Li2RuO3
Forbidden gap: 0.11 eV

CeV2BiO8
Forbidden gap: 1.69 eV

KOs2O6
Forbidden gap: 0 eV

LaCrO3
Forbidden gap: 3.21 eV

Fe2O3
Forbidden gap: 2.2 eV

Na2Nb4O11
Forbidden gap: 3.6 eV